Laboratory data

formula & method & thermal conductivity [W/(m K)] \\
\hline
Ga2NiO4 (Fd-3m, 50 nm, 295 K) & experiment & 9 \\
Nb0.86CoSb (F-43m, subtracted, 323 K) & experiment & 4.9 \\
Ca2RuO4 (Pbca, along c, 295 K) & experiment & 1.8 \\
BaY2O4 (Pnma, polycrystal, 88% dense, 298 K) & experiment & 3.9 \\